TaCu3S4 (P-43m, film, 275 nm, optical transmission and reflection) | experimental | band gap 2.8 eV
Li2ZrTeO6 (R3) | experimental | band gap 4.06 eV
NiO (R-3m, film, UV-visible absorption, 295 K) | experimental | band gap 3.82 eV
TbTaO4 (C2/c, optical transmittance) | experimental | band gap 4.0 eV
TlS (I4/mcm, thermal gap from intrinsic conductivity parallel to the cleavage plane) | experimental | band gap 1.1 eV
SiC (F-43m, 3-layer polytype, optical) | experimental | band gap 2.39 eV
Cu2O (Pn-3m, cubic cuprite, optical spectroscopy (quoted), 4 K) | experimental | band gap 2.17 eV
MgTiO3 (R-3, film, optical absorption) | experimental | band gap 4.4 eV